Table 8. Gap of some solids
Material	$E_g$ (eV)
Cs2NaY0.997Ce0.003Br6	6.16
CaCe2S4	2.15
CePd2Al3	0
CeIr2Si2	0
CeIr2	0
CeRh2Si2	0
CeTiGe	0
Ce3Pt3Sb4	0.08
CeIrGe3	0
CeCd3P3	0.75